Sr2Ni0.4Zn0.6TeO6
Bandgap: 3.86 eV

nickel phosphorus triselenide (NiPSe₃)
Bandgap: 1.2 eV